Values from experiment

[measured] Na0.976Mn0.987Fe0.032Al0.004Ti0.001Mg0.001Si1.987O6 (C2/c, at 589 nm, greatest principal value): refractive index = 1.87
[measured] Li2SO4 (P21/c, powder, at 589 nm, least principal value): refractive index = 1.468
[measured] LiNiPO4 (Pnma, at 632.8 nm, middle principal value): refractive index = 1.709
[measured] KTa0.91Nb0.09O3 (Pm-3m, at 1539 nm): refractive index = 2.1629
[measured] CaCO3 (R-3c, powder, at 589 nm, along c): refractive index = 1.487
[measured] ZnS (P63mc, at 600 nm, in the basal plane, 295 K): refractive index = 2.363
[measured] Pb0.667Cd0.333F2 (Fm-3m, at 632.8 nm, 293 K): refractive index = 1.7049
[measured] Ag3AsS3 (R3c, at 4620 nm, in the basal plane): refractive index = 2.7318
[measured] As2O3 (P21/c, at 589 nm, middle principal value): refractive index = 1.92
[measured] Sc0.98Y0.02PO4 (I41/amd, at 589 nm, along c): refractive index = 1.86
[measured] MnHO2 (P21/c, at 671 nm, least principal value): refractive index = 2.23
[measured] Sr3Al2(OH)12 (Ia-3d, powder, at 589 nm): refractive index = 1.605